{"formula": "InSe (R3m): Decrease of the band-gap photoluminescence energy of bulk-like gamma-InSe per 1% in-plane uniaxial tensile strain (positive value = gap narrows under tension; 1.25 eV unstrained to 1.11 eV at 1.15%). The in-plane direction of the strain is not stated", "source": "experimental", "value [meV/%]": 118}